$E_g$(Pr2TeO2) = 2.6 eV.

Another example is MnCd4Te5, with a band gap of 1.72 eV.

$E_g$(Ga2SeTe2) = 1.27 eV.

It takes around 3.7 eV to lift an electron across the band gap of BaTeO3 (P21/m).

Consider CuIn5Te8, which has a band gap of 0.94 eV.

With a band gap of 0.49 eV, PbTb2Te4 is a narrow-gap material.

How wide is the band gap in PbBi0.4Sb1.6Te4? It's about 0.16 eV.

Copper ditelluride (CuTe2) has no band gap: it is a metal.

Beryllium telluride (BeTe) has a wider band gap (2.8 eV) than Cd0.277Hg0.723Te (0.2 eV).